With a bandgap of around 2.9 eV, Na₂ZnSe₂ is a semiconductor.

The bandgap of Rb₄GeP₄Se₁₂ is 2.0 eV.

RbAgSe₄ is a semiconductor with a bandgap of 1.58 eV.

RhSeCl has a bandgap of approximately 1.4 eV.

Another example is KSmGeSe₄, with a bandgap of 2.2 eV.

Take the bandgap of Sm₄Se₃O₄ to be about 1.9 eV.

Cu₃PSe₄ has a wider bandgap (1.35 eV) than SnS0.3Se0.7 (0.91 eV).

For MgSe, the bandgap is about 4.05 eV.

How wide is the bandgap in Bi2Te2.1Se0.9? It's 0.33 eV.